{"formula": "CaZrSi2O7 (C2, at 589 nm, least principal value)", "source": "lab-measured", "refractive index": 1.72}
{"formula": "PbO (Pbcm)", "source": "lab-measured", "refractive index": 2.61}
{"formula": "C (Fd-3m, at 1650 nm, diamond cubic)", "source": "lab-measured", "refractive index": 2.382}
{"formula": "Zn2Cu(AsO4)2 (P-1, at 589 nm, least principal value)", "source": "lab-measured", "refractive index": 1.795}